Table 9. Band gap of some solids
Material	Eg (eV)
barium monoaluminate (BaAl2O4)	5.8
bismuth germanate (Bi4Ge3O12)	4.1
ZnS0.7O0.3	3.1
lanthanum scandium oxide (LaScO3)	6.0
Ba3GeO	0.58
holmium ferrite	2.07
LaZnPO	1.5
strontium yttrium oxide	6.1
lithium orthotantalate	4.65
Ba2Ti2Fe2As4O	0